Laboratory data

formula, source, formation enthalpy [kJ/mol]
Ni3Sn (P63/mmc), measured, -94
"AuCu (P4/mmm, 320 K)", measured, -18